RhY3 is metallic, so its band gap is 0 eV.

Ca3B6Rh8 is a metal (E_g = 0 eV).

The band gap of ErB4Rh4 is 0 eV, as it is metallic.

RhGe4 is a metallic conductor, and has no band gap.

U3Sb4Rh3 has a band gap of 0 eV. It is a metal.

Pr2Rh3Ge5 has a band gap of 0 eV. It is a metal.

What is the band gap of HfRe2? It has none, as it is a metal.

MoRe is a metal (E_g = 0 eV).

W3Re is a metal (E_g = 0 eV).

Rhenium monosilicide is a metal (E_g = 0 eV).